As measured, Cr4PtGa17 (R3m, rhombohedral half-Heusler-type with breathing pyrochlore Cr lattice, 2 K) is found to have a saturation moment per atom of 0.04273 μB.
CrTe (P63/mmc, nanostructure, 30 nm, (001) face) was studied experimentally, and its saturation moment per atom equals 1.507 μB.
As measured, LuInCo4 (F-43m, 5 K) is found to have a saturation moment per atom of 0.5717 μB.
As measured, Cu0.7Zn0.3Cr2S4 (Fd-3m, 4.2 K) is found to have a saturation moment per atom of 0.4286 μB.
As measured, UCoGe (Pnma, orthorhombic TiNiSi type, 0 K) is found to have a saturation moment per atom of 0.01967 μB.
As measured, Co1.6Mn1.4Ga (F-43m, 5 K) is found to have a saturation moment per atom of 0.8475 μB.
As measured, Mn4N (Pm-3m, powder, 77 K) is found to have a saturation moment per atom of 0.228 μB.
Fe3Se4 (C2/m, powder) was studied experimentally, and its saturation moment per atom equals 0.1286 μB.
SrRuO3 (Pnma, film, perovskite, coherently strained, 5 K) was studied experimentally, and its saturation moment per atom equals 0.36 μB.
MnAlCu2 (Fm-3m) was studied experimentally, and its saturation moment per atom equals 0.95 μB.
Ho2Co12As7 (P63/m, powder, 1.8 K) was studied experimentally, and its saturation moment per atom equals 1.029 μB.
As measured, Ho2Mn2O7 (Fd-3m, powder, 5 K) is found to have a saturation moment per atom of 1.127 μB.
Co1.75FeTi0.25Al (Fm-3m, 10 K) was studied experimentally, and its saturation moment per atom equals 0.9325 μB.
As measured, FeGa2.68Ge0.32 (P42/mnm, doped) is found to have a saturation moment per atom of 0.055 μB.
As measured, Pr2NiMnO6 (P21/c, ceramic, monoclinic double perovskite, 10 K) is found to have a saturation moment per atom of 0.495 μB.
PtMnSb (F-43m) was studied experimentally, and its saturation moment per atom equals 1.38 μB.